| Compound | Gap (eV) |
|---|---|
| K₂Na₂Sn₃S₈ | 2.38 |
| KP₁₅ | 1.8 |
| KCu₄Se₃ | 0 |
| K₂ZnTe₂ | 3.0 |
| Na0.35K0.65AsSe2 | 2.01 |
| K₂TeI₆ | 1.38 |
| KClO₄ | 6.0 |
| K₂PdC₂ | 2.55 |
| K₂Sn₂S₅ | 2.36 |
| KV₃O₈ | 1.91 |